HfS1.36Se0.64 possesses a band gap of around 1.66 eV.

Sn3Se5S is characterized by a band gap of 1.41 eV.

What is the band gap of Cu2Sn0.5Si0.5S3? It is about 1.4 eV.

HfS0.51Se1.49 ($E_g$ = 1.35 eV) is a semiconductor.